For Sr(RuO₃)₂, the band gap is 0.4 eV.

NbRuSi is a metal ($E_g$ = 0 eV).

Another example is RuSb₂Te, with a band gap of approximately 1.2 eV.

$E_g$(ruthenium ditelluride) = 0.25 eV.

For Ru₂Sc, the band gap is zero.

The conduction band of RuS1.96 lies approximately 1.38 eV above its valence band.

Ruthenium disulfide has a wider band gap (1.3 eV) than RuSi0.5Ge0.5 (0.2 eV).

LaRu₄As₁₂ is metallic, so its band gap is 0 eV.

For BiRu, the band gap is zero.